LaRhGe3 (I4mm, body-centred tetragonal, non-centrosymmetric, McMillan) was studied experimentally, and its electron–phonon coupling constant equals 0.34.
As measured, MgPd2Sb (Fm-3m, ceramic, full Heusler (MnCu2Al type), McMillan) is found to have an electron–phonon coupling constant of 0.56.
InTe (Fm-3m, polycrystal, McMillan) was studied experimentally, and its electron–phonon coupling constant equals 0.78.
As measured, CaSb2 (P21/m, monoclinic, McMillan) is found to have an electron–phonon coupling constant of 0.458.
As measured, Ta0.5Mo0.5B2 (P6/mmm, McMillan) is found to have an electron–phonon coupling constant of 0.509.
As measured, Re0.35Mo0.65 (Im-3m, McMillan) is found to have an electron–phonon coupling constant of 0.79.
As measured, Nb0.25Mo0.75B2 (P6/mmm, McMillan) is found to have an electron–phonon coupling constant of 0.62.
LaRhSi3 (I4mm, ceramic, BaNiSn3-type tetragonal, McMillan) was studied experimentally, and its electron–phonon coupling constant equals 0.5.
Pb0.65Bi0.35 (P63/mmc, tunnelling) was studied experimentally, and its electron–phonon coupling constant equals 2.13.
As measured, YbBi2 (Cmcm, McMillan) is found to have an electron–phonon coupling constant of 0.5.
As measured, SrAlGe (P-6m2, polycrystal, McMillan) is found to have an electron–phonon coupling constant of 0.8.
HfIrSi (Pnma, ceramic, orthorhombic Co2Si-type, McMillan) was studied experimentally, and its electron–phonon coupling constant equals 0.5685.